Some typical values of the band gap are 11.5 eV for NaF and 4.3 eV for Na2Ta4O11.